The band gap is 1.36 eV for (NH4)2PtI6, 3.83 eV for C2H8CdI2N4S2, 1.4 eV for C26H16 and 5.0 eV for C10H8.